Y2O2S
Bandgap: 4.7 eV

La4InSbS9
Bandgap: 2.07 eV

B2S3
Bandgap: 3.7 eV

KB3P2S10
Bandgap: 3.49 eV